For LiBa₂InS₄, the gap is 3.05 eV. Consider Y₂S₃, which has a gap of approximately 2.58 eV. The gap of Tl₂S is 1.2 eV. The gap in ZnLu₂S₄ amounts to about 3.7 eV.